InP (F-43m, (110) face) by measurement -> ionisation energy 5.7 eV